Reported measurements

By experiment, one obtains for Eu0.844Ba0.156O (Fm-3m) a unit cell of a = 5.203 Å.
By experiment, one obtains for YbAl2Ge2 (P-3m1, powder) a unit cell of a = 4.179 Å, c = 7.069 Å.
By experiment, one obtains for TiSn(PbO3)2 (P4mm) a unit cell of a = 3.984 Å, c = 4.06 Å.
Measurements on Fe2RuGe (F-43m, disordered inverse Heusler (XA, Hg2CuTi type), 300 K) yield a unit cell of a = 5.871 Å.
Measurements on CsSnCl2.7Br0.3 (Pm-3m) yield a unit cell of a = 5.611 Å.
Measurements on Mo4Er2Al3C3 (C2/c, powder, monoclinic i-MAX, 300 K) yield a unit cell of a = 9.488 Å, b = 5.491 Å, c = 14.013 Å.
Measurements on LaNb2CrClO7 (P4/mmm, powder, 295 K) yield a unit cell of a = 3.899 Å, c = 11.97 Å.
Measurements on GdNi2B2C (I4/mmm) yield a unit cell of a = 3.575 Å, c = 10.354 Å.
Measurements on Dy2TeO2 (I4/mmm, powder) yield a unit cell of a = 3.921 Å, c = 12.39 Å.
By experiment, one obtains for C32H40N2S2 (P-1, 100 K) a unit cell of a = 5.911 Å.
By experiment, one obtains for Sn0.95Co0.05O2 (P42/mnm, nanostructure) a unit cell of a = 4.744 Å, c = 3.186 Å.
By experiment, one obtains for Li4Ca(BO3)2 (Pnnm, powder) a unit cell of b = 9.24 Å.
Measurements on Ge0.931Sn0.069 (Fd-3m, 58 nm) yield a unit cell of a = 5.717 Å.
By experiment, one obtains for Ca10(PO4)6(OH)2 (P63/m, powder, hexagonal apatite) a unit cell of a = 9.42 Å, c = 6.88 Å.
By experiment, one obtains for CoCO3 (R-3c, powder) a unit cell of a = 4.662 Å, c = 14.955 Å.
By experiment, one obtains for PW (Pnma) a unit cell of a = 5.717 Å, b = 3.238 Å, c = 6.219 Å, 14.39 Å³ per atom.
Measurements on C2H16B9N (P21, 293 K) yield a unit cell of 8.97 Å³ per atom.
By experiment, one obtains for LaNi0.5Ti0.45Co0.05O3 (Pnma) a unit cell of a = 5.527 Å, b = 7.819 Å, c = 5.535 Å.
By experiment, one obtains for Rb3Mo2Cl9 (P63/mmc) a unit cell of a = 7.162 Å, c = 17.015 Å, 27.00 Å³ per atom.
By experiment, one obtains for Al2Fe3Si4 (Cmcm, 293 K) a unit cell of a = 3.669 Å, b = 12.385 Å, c = 10.147 Å, 12.81 Å³ per atom.
Measurements on CaMg3C4O12 (R32) yield a unit cell of a = 9.504 Å, c = 7.821 Å, 10.20 Å³ per atom.
Measurements on Sr6Ti5O16 (I4/mmm, film, 50 nm) yield a unit cell of c = 43.81 Å.
By experiment, one obtains for Sr0.9955Pr0.003TiO3 (Pm-3m) a unit cell of a = 3.907 Å.
Measurements on Tm2MoO6 (C2/c) yield a unit cell of 12.45 Å³ per atom.